Laboratory data

[measured] Gd3Co0.5Ni1.5 (C2/m, for Gd, 5 K): ordered moment = 7.18 μB
[measured] CePd2Ge2 (I4/mmm, powder, ThCr2Si2-type tetragonal, for Ce, 1.8 K): ordered moment = 0.85 μB
[measured] URhGe (Pnma, orthorhombic Pnma, for U): ordered moment = 0.42 μB
[measured] BaMnAsF (P4/nmm, powder, tetragonal ZrCuSiAs-type, for Mn, 4 K): ordered moment = 3.65 μB
[measured] Nd2Zr2O7 (Fd-3m, pyrochlore, for Nd): ordered moment = 1.1 μB
[measured] Co4Nb2O9 (P-3c1, trigonal corundum-derived, for Co, 5 K): ordered moment = 2.82 μB
[measured] Ba2YRuO6 (Fm-3m, powder, for Ru, 5 K): ordered moment = 2.56 μB
[measured] Fe3S4 (Fd-3m, powder, for Fe, 10 K): ordered moment = 3.25 μB